Measured properties

By experiment, one obtains for ZrTe5 (Cmcm, film) a highest zone-centre phonon of 235 cm⁻¹.

By experiment, one obtains for GeO2 (P3121) a highest zone-centre phonon of 960 cm⁻¹.

By experiment, one obtains for Fe(IO3)3 (P63) a highest zone-centre phonon of 831 cm⁻¹.

Measurements on LiH3O2 (C2/m) yield a highest zone-centre phonon of 3570 cm⁻¹.

Measurements on GaGeTe (R-3m, alpha, trigonal layered, 300 K) yield a highest zone-centre phonon of 296 cm⁻¹.

Measurements on LuVO4 (I41/amd) yield a highest zone-centre phonon of 901 cm⁻¹.

By experiment, one obtains for K3VO8 (I-42m, powder) a highest zone-centre phonon of 888 cm⁻¹.

By experiment, one obtains for NaTi(SiO3)2 (C2/c, powder, 295 K) a highest zone-centre phonon of 1042 cm⁻¹.

By experiment, one obtains for GaAs0.385P0.615 (F-43m) a highest zone-centre phonon of 369.5 cm⁻¹.

Measurements on K2ReF6 (P-3m1, 295 K) yield a highest zone-centre phonon of 624 cm⁻¹.

By experiment, one obtains for LaVO4 (P21/c) a highest zone-centre phonon of 882 cm⁻¹.

By experiment, one obtains for CeVO4 (I41/a, powder) a highest zone-centre phonon of 826.7 cm⁻¹.

Measurements on C (Fd-3m, diamond) yield a highest zone-centre phonon of 1333 cm⁻¹.

By experiment, one obtains for MnTiO3 (R-3, ceramic, ilmenite, 300 K) a highest zone-centre phonon of 684 cm⁻¹.

Measurements on Na2SO4 (Fddd, thenardite) yield a highest zone-centre phonon of 1154 cm⁻¹.

By experiment, one obtains for Tb2MnNiO6 (P21/c, polycrystal) a highest zone-centre phonon of 645 cm⁻¹.

Measurements on CoPS3 (C2/m, 295 K) yield a highest zone-centre phonon of 583.9 cm⁻¹.

Measurements on Si0.55Ge0.45 (Fd-3m) yield a highest zone-centre phonon of 490 cm⁻¹.

Measurements on CoCr2O4 (Fd-3m, spinel, 10 K) yield a highest zone-centre phonon of 692 cm⁻¹.

By experiment, one obtains for C16H8I2N2O2 (P21/c, powder) a highest zone-centre phonon of 3289 cm⁻¹.

By experiment, one obtains for Nb3Br8 (R-3m, 300 K) a highest zone-centre phonon of 310 cm⁻¹.

Measurements on LiBC (P63/mmc, hexagonal, ordered B-C layers) yield a highest zone-centre phonon of 1180 cm⁻¹.

Measurements on CsPbCO3F (P-6m2) yield a highest zone-centre phonon of 1407 cm⁻¹.

By experiment, one obtains for FeSb2 (Pnnm, orthorhombic Pnnm, 5 K) a highest zone-centre phonon of 276.9 cm⁻¹.